Ge0.946Sn0.054 is known to have an energy gap of 0.61 eV. Take the energy gap of Ba₂SnS₃F₂ to be 3.21 eV. HgSn has no energy gap: it is a metal. With an energy gap of 2.36 eV, K₂Sn₂S₅ is a semiconductor. The energy gap of BaSn₃ is 0 eV, as it is metallic. RbSnAsS₅ is a semiconductor with an energy gap of 2.07 eV. Ni₃Sn₂S₂ has an energy gap of 0 eV. It is a metal. The valence and conduction bands of NaSnAs are separated by 0.65 eV. With an energy gap of 3.5 eV, lead tin fluoride (PbSnF₄) is a wide-gap material. Pb0.93Sn0.07Te has an energy gap of 0.16 eV.